K₂ZnS₂
Band-gap energy: 3.9 eV

Li₆PS₅I
Band-gap energy: 3.91 eV

Cu₂BaSnSe₃S
Band-gap energy: 1.55 eV

Cu₃BiS₃
Band-gap energy: 1.2 eV

CsGaS₃
Band-gap energy: 2.78 eV

Cs(SbS₂)₂
Band-gap energy: 2.05 eV

HfS1.6Se0.4
Band-gap energy: 1.73 eV

Er₂S₃
Band-gap energy: 2.58 eV

KBiP₂S₆
Band-gap energy: 2.3 eV

NaInS1.5Se0.5
Band-gap energy: 2.89 eV